With an energy gap of 3.5 eV, LiTa₃(Bi₂O₇)₂ is a wide-gap material.

The accepted value for the energy gap of CaTa₄O₁₁ is approximately 4.4 eV.

La₃TaO₇ has a 4.6 eV energy gap.

For Hg₂Ta₂O₇, the energy gap is 1.8 eV.

Take the energy gap of LaTaO₂N to be 1.9 eV.

Ta₂PdSe₆ is a metallic conductor, and has no energy gap.